Table 2. Gap of some solids
Material	E_g (eV)
Lu₃NbO₇	3.8
LuMo₆Se₈	0
lutetium manganite (LuMnO₃)	1.1
lutetium sesquicarbide (Lu₂C₃)	0
LuIn₃	0
Ge₁₃Lu₃Ru₄	0